LiZnN is a semiconductor whose band gap is 1.98 eV.

Li0.2Zn0.8Ge1.2Ga0.8N3 is a wide-gap material. Its band gap is 3.16 eV.